| Crystal | Eg (eV) |
|---|---|
| Bi2Mo0.94W0.06O6 | 2.56 |
| Nd₂Hf₂O₇ | 5.0 |
| Li₂CO₃ | 7.5 |
| PrMnO₃ | 1.0 |